| Compound | Bandgap (eV) |
|---|---|
| KSb | 0.9 |
| K0.8Fe1.6Se2 | 0.5 |
| K₂SbF₂Cl₃ | 4.01 |
| (K₃I)SmB₁₂(GaS₄)₃ | 2.35 |
| K₂SiF₆ | 9.6 |
| KYGeS₄ | 3.15 |